InSe (R3m, 3-layer polytype): Pressure coefficient dω/dP of the homopolar A1 optical phonon (115 cm-1 at ambient pressure) under hydrostatic pressure (positive: the mode stiffens) by measurement -> value 0.54 cm-1/kbar